Eg(Na2Te3Mo3O16) = 2.95 eV. How wide is the band gap in GeBi4Te7? It's about 0.21 eV. Consider Cu0.68Ag0.3InTe2, which has a band gap of about 0.9 eV. Bi2Te2Se (Eg = 0.3 eV) is a narrow-gap material.